The band gap of CeMgZn₂ is 0 eV, as it is metallic.

The band gap in magnesium silicide (Mg₂Si) amounts to 0.78 eV.

Cd0.56Mg0.44Se has a 2.7 eV band gap.

The valence and conduction bands of ZnLu₂S₄ are separated by 3.7 eV.

The band gap of lutetium nickel borocarbide (LuNi₂B₂C) is 0 eV, as it is metallic.

For Lu0.5Tb0.5VO4, the band gap is 3.0 eV.